Boron monophosphide is known to have a band gap of 2.0 eV. The band gap of PrB2Rh2C is 0 eV, as it is metallic. The band gap of lutetium dodecaboride (LuB12) is 0 eV, as it is metallic. Yttrium diboride is metallic, so its band gap is 0 eV. What is the band gap of dilithium tetraborate (Li2B4O7)? It is 10.1 eV. The band gap in KZn2BO3Br2 amounts to 5.93 eV. Cr3B2 is a metallic conductor, and has no band gap. How wide is the band gap in BaBiBS4? It's 2.34 eV. What is the band gap of Ca3B6Rh8? It has none, as it is a metal. KBe2BO3F2 is known to have a band gap of 8.43 eV.